Values from experiment

## HoMg (Pm-3m)
Experimental results
unit cell: a = 3.755 Å

## Cr0.17Ta0.83N (Fm-3m, film)
Experimental results
unit cell: a = 4.31 Å

## FeRh (Pm-3m, 295 K)
Experimental results
unit cell: a = 2.986 Å

## Mn2.5Fe0.5Si0.5P0.5 (P6/mmm, hexagonal, 300 K)
Experimental results
unit cell: a = 8.83 Å, c = 10.89 Å

## Li2P2PdO7 (Imma, powder)
Experimental results
unit cell: a = 12.586 Å, b = 7.495 Å, c = 5.812 Å

## SrNi2Ge2 (I4/mmm, powder, ThCr2Si2-type body-centered tetragonal)
Experimental results
unit cell: a = 4.16 Å, c = 10.187 Å

## CuCd2GaSe4 (F-43m)
Experimental results
unit cell: a = 5.825 Å

## URh2Si2 (I4/mmm)
Experimental results
unit cell: a = 4.009 Å